Values from experiment

Q: What unit cell has been measured for V2O5 (Pmn21)?
A: a = 11.48 Å, b = 4.36 Å, c = 3.555 Å, 12.71 Å³ per atom.

Q: What unit cell has been measured for ThGa (Pnma)?
A: a = 16.346 Å, b = 4.136 Å, c = 6.053 Å, 25.58 Å³ per atom.

Task: give the experimental result for TmZn (Pm-3m).
Answer: unit cell a = 3.514 Å, 21.70 Å³ per atom

Q: What unit cell has been measured for Fe3O4 (Fd-3m)?
A: a = 8.397 Å, 10.57 Å³ per atom.